CsBr (Pm-3m): Wavelength of the shorter-wavelength of the two strong sigma-polarised optical absorption peaks that the neutral Br interstitial (H centre) introduces below the band gap, at liquid-helium temperature | experimental | value 437 nm
LiGaS2 (Pna21): Wavelength of the blue below-gap photoluminescence band assigned to sulfur vacancies (S site not resolved) in vacuum-annealed LiGaS2, under 375 nm excitation | experimental | value 425 nm
CaO (Fm-3m, film): Out-of-plane (222) plane spacing (cubic a divided by sqrt 12) of a rock-salt film with 72% of the Ca replaced by Mg; it shrinks from the database value of 0.1389 nm for pure CaO | experimental | value 0.128 nm
ZnS (F-43m): Zn vacancy in zinc-blende ZnS: peak wavelength of the broad sub-gap emission (about 2.11 eV) that appears once the crystal is made Zn-poor and is absent in the untreated crystal. The authors assign it to Zn vacancies from XPS composition and calculations | experimental | value 587.5 nm
FeSn2 (I4/mcm, film, (001) face): Out-of-plane lattice constant c at which ultrathin FeSn2(001) films on InSb(001) level off as they grow to about 2.7 nm, 2% above the bulk value, having fallen from about 0.620 nm at the lowest coverage measured | experimental | value 0.54 nm
NbRu (P4/mmm, 873 K): Longest lattice parameter (c) of the low-temperature beta'' phase of NbRu at 600 °C, indexed as orthorhombic and reduced to a CsCl-like cell of one formula unit | experimental | value 0.343 nm
P2W (C2/m, Cmc21 setting): Lattice constant a of the orthorhombic Cmc21 polymorph (beta-WP2), the alternative to monoclinic C2/m alpha-WP2; absolute value in the standard Cmc21 setting, not a difference | experimental | value 0.3164 nm
LiTaO3 (R3c, 85 K): Peak wavelength of the in-gap absorption band that appears in LiTaO3 on oxygen loss (1 h in argon at 850-925 °C, amount not given) and grows with reduction temperature; the author assigns it to an oxygen-vacancy F centre, while later work assigns reduction-induced absorption to Ta bipolarons | experimental | value 470 nm
CdF2 (Fm-3m): Approximate wavelength of the maximum of the broad absorption band that dilute In adds inside the band gap of reduced CdF2, due to photoionisation of the deep In state into the conduction band | experimental | value 460 nm
Cu3SbSe4 (I-42m, film): Largest lattice constant c reached when In replaces 2 to 10% of the Sb in Cu3SbSe4; c rises from 1.12843 nm undoped to between 1.12848 and 1.12876 nm | experimental | value 1.1288 nm
KCl (Fm-3m): Wavelength of the Tl+ absorption band (A band) that appears inside the band gap of KCl when a small fraction of K is replaced by Tl | experimental | value 247 nm
Na (Im-3m, 5 K): Lattice constant a of the hcp phase of Na formed martensitically from bcc on cooling, at 5 K and ambient pressure | experimental | value 0.3767 nm
TiAl (P4/mmm): Basal edge a of the four-atom face-centred L1_0 cell (sqrt(2) times the primitive a) of TiAl with 4.8 at.% Zr and 46.3 at.% Al; Zr-free TiAl has 0.4000 nm | experimental | value 0.40443 nm